Mg3N2
Band gap: 2.8 eV

AgMg3
Band gap: 0 eV

Li2MgSnSe4
Band gap: 2.62 eV

Cu2MnGeS4
Band gap: 2.21 eV

Cu2MnSnS4
Band gap: 1.59 eV

Mn4Si7
Band gap: 0.6 eV

Mn3Si
Band gap: 0 eV

Tl2Mn2O7
Band gap: 1.6 eV

Mn3B4
Band gap: 0 eV

YMnO3
Band gap: 1.28 eV